PbClF
Band gap: 5.2 eV

PbBr₂
Band gap: 4.23 eV